Consider dicalcium magnesium disilicate (Ca2MgSi2O7), which has a band gap of approximately 7.0 eV.

Ca3Co4Sn13 has no band gap: it is a metal.